CuBS2
Band gap: 3.61 eV

Li3CuO3
Band gap: 0.88 eV